It takes approximately 2.34 eV to lift an electron across the band gap of BaBiBS₄.

B₂LaRh₃ is a metal (Eg = 0 eV).

What is the band gap of TiB₂? It has none, as it is a metal.

BaB₂O₄ is an insulator with a band gap of 6.2 eV.

B₄LuRu₄ is metallic, so its band gap is 0 eV.

For MgAlB₄, the band gap is zero.

Li₂Pt₃B is a metal, with no band gap.

RbBe₂BO₃F₂ has a wider band gap (8.18 eV) than MgB₇ (1.9 eV).

UB₁₂ is a metal (Eg = 0 eV).